Sr2Ti0.6Mn0.4O4
Band gap: 1.8 eV

Sm2Mn3Sb4S12
Band gap: 1.5 eV

Cd0.89Mn0.11Te
Band gap: 1.75 eV

MnP4 (C2/c)
Band gap: 0.28 eV

Mn(BiTe2)2
Band gap: 0.17 eV

Mn3Si
Band gap: 0 eV